What is the band gap of ZnGeGaN3? It is approximately 3.03 eV. (Al0.17Ga0.83)2O3 has a 4.98 eV band gap. ThGa2 is a metal (E_g = 0 eV). Ga2Se1.2Te1.8 exhibits a band gap of 1.3 eV. CeAl2Ga2 is a metallic conductor, and has no band gap. Y3GaO6's band gap is around 5.49 eV.